Q: What ordered moment has been measured for KCrF3 (C2/m, at 10 K, by neutron diffraction, on a polycrystal, for Cr)?
A: 3.34 μB.

Q: What ordered moment has been measured for Eu2MnSi2O7 (P-421m, powder, for Eu, 3 K)?
A: 7.3 μB.